The band gap of ErB4Rh4 is 0 eV, as it is metallic.

What is the band gap of RhTh? It has none, as it is a metal.

The band gap of Rh2O3 (I) is about 1.4 eV.

Ta2Re3 is metallic, so its band gap is 0 eV.

For Re2Sc, the band gap is zero.

The band gap of Ce2Re3Si5 is 0 eV, as it is metallic.